yttrium niobate (YNbO4)
Forbidden gap: 4.4 eV

lead magnoniobate
Forbidden gap: 3.41 eV